SrCdGeSe4 (Eg = 1.9 eV) is a semiconductor.

With a bandgap of 1.17 eV, Hg2GeSe4 is a semiconductor.

For LiGaGe2Se6, Eg = 2.64 eV.

Ru2Ge3 (high-temperature) is a narrow-gap material whose bandgap is 0.34 eV.

With a bandgap of 2.1 eV, Cu2ZnGeS4 (orthorhombic) is a semiconductor.

Manganese germanium nitride (MnGeN2) is a semiconductor with a bandgap of 2.5 eV.